Cu2ZnSn0.8Si0.2Se4
Forbidden gap: 1.3 eV

Cu1.93Zn0.98Si1.03Se4
Forbidden gap: 2.22 eV